Table 2. Band gap of some solids
Material	E_g (eV)
BaTeH₂(OF₂)₂	5.9
BaSnO₃	3.1